Measured properties

[experimental] Mn2AlB2 (Cmmm, powder, 3 K): Ferromagnetic component of the canted ordered moment, averaged over the mixed Mn/Fe site, with 77% of the Mn in Mn2AlB2 replaced by Fe: value = 0.97 muB per metal atom
[experimental] Mn2AlB2 (Cmmm, 5 K): Saturation magnetization at 5 K, averaged per Mn or Fe atom, with 54% of the Mn in Mn2AlB2 replaced by Fe: value = 0.23 muB per metal atom